- ZnFe2O4 (Fd-3m, at 4.2 K, for Fe): hyperfine field (measured) 50.2 T
- BaFe2As2 (I4/mmm, in the low-temperature orthorhombic phase, at 4.2 K, by Mössbauer spectroscopy, on a powder, for Fe): hyperfine field (measured) 5.47 T
- CuV2O6 (P-1, roughly, extrapolated to 0 K, by nuclear magnetic resonance, on a powder, for V): hyperfine field (measured) 0.31 T
- EuFe2As2 (I4/mmm, in the orthorhombic phase that forms on cooling, at 4.2 K, by Mössbauer spectroscopy, on a powder, for Eu): hyperfine field (measured) 26.59 T
- MnSi (P213, a transferred field at the Si nuclei, at 1.4 K, by zero-field NMR, on a powder, for Si): hyperfine field (measured) 2.35 T
- LiEuH3 (Pm-3m, extrapolated to 0 K, by ¹⁵¹Eu Mössbauer spectroscopy, for Eu): hyperfine field (measured) 25.1 T
- EuFe2P2 (I4/mmm, transferred from the ordered europium moments, at 5 K, by Mössbauer spectroscopy, on a polycrystal, for Fe): hyperfine field (measured) 0.97 T
- CaV2O4 (Pnma, at 4.2 K, by zero-field nuclear magnetic resonance, on a single crystal, for V): hyperfine field (measured) 21.2 T
- USb (Fm-3m, give or take 1, at 65 K, by nuclear resonant forward scattering, for Sb): hyperfine field (measured) 14.3 T
- YbMnO3 (P63cm, on the 4b site, the larger of two, at 1.35 K, by Mössbauer spectroscopy, on a polycrystal, for Yb): hyperfine field (measured) 180 T
- LaFeAsO (P4/nmm, in the orthorhombic phase that forms on cooling, at a low temperature, by Mössbauer spectroscopy, on a powder, for Fe): hyperfine field (measured) 4.86 T
- EuIrSi3 (I4mm, at 4.2 K, by Mössbauer spectroscopy, on a polycrystal, for Eu): hyperfine field (measured) 52.6 T